InAs0.81P0.19
Band gap: 0.56 eV

NaSnAsS4
Band gap: 2.17 eV